Values from experiment

composition, source, value [A per Sb atom per formula unit]
"Ag3AsS3 (R3c): Slope dc/dx of the hexagonal lattice constant c with Sb fraction x in Ag3As(1-x)Sb(x)S3, from a linear fit across the series (positive: c grows as Sb replaces As; c = 8.7189 A at x = 0)", experimental, 0.0059